Table 6. Band gap of some solids
Material	E_g (eV)
Rb₂Sn₂S₈	2.16
BaHf0.365Zr0.635S3	1.89